For RuW, the bandgap is zero.

The bandgap of BiRu is 0 eV, as it is metallic.

Cr3Ru is a metallic conductor, and has no bandgap.

LaRu2 is metallic, so its bandgap is 0 eV.

Take the bandgap of Pr2Ru2O7 to be about 0.25 eV.

For Zr2Ru3Si4, the bandgap is zero.